C₂₀H₆F₁₂N₂S₂'s band gap is 2.91 eV.

CH₆BF₄N₃ is known to have a band gap of 6.42 eV.